BaIn₂O₄ has a 2.8 eV band gap. For BaAl₂B₂O₇, the band gap is 6.19 eV. The band gap in Ba₂InO₃F amounts to 4.28 eV. Ba₄Ga₄SnSe₁₂'s band gap is 2.16 eV. The conduction band of BaZr0.999Bi0.001O3 lies approximately 4.9 eV above its valence band. Ba is a metal (E_g = 0 eV). For BaFMgBi, the band gap is 0.9 eV. BaMn₂Sb₂ is characterized by a band gap of around 0.41 eV. Take the band gap of Ba₂V₂O₇ to be approximately 3.09 eV. For BaCu2Ge0.3Sn0.7Se4, the band gap is about 1.57 eV.